How wide is the band gap in PrVO4? It's 3.06 eV. La2Mo3O12 is a wide-gap material whose band gap is about 3.6 eV. The band gap in La(OH)SO4 amounts to 5.18 eV. Take the band gap of FeOCl to be about 1.9 eV. NaAl(MoO4)2 is a wide-gap material whose band gap is 4.5 eV. Consider NaBi(WO4)2, which has a band gap of 3.47 eV. The accepted value for the band gap of ZrW2O8 is about 4.0 eV. Another example is Y3Si5N9O, with a band gap of 4.0 eV. BiPO4 (P21/c) is characterized by a band gap of 3.85 eV. The band gap in Sr2MgSi2O7 amounts to around 7.0 eV.